The valence and conduction bands of Hf0.3Ti0.7Se2 are separated by 0.1 eV.

Ti is a metal ($E_g$ = 0 eV).

Ti₃Au has a band gap of 0 eV. It is a metal.

For Ti₅S, the band gap is zero.